ZnCaOS and NaBrO3 have bandgaps of 3.7 and 4.85 eV, respectively.

The valence and conduction bands of Ag2Ta4O11 are separated by 3.9 eV.

With a bandgap of about 3.21 eV, Ag2WO4 is a wide-gap material.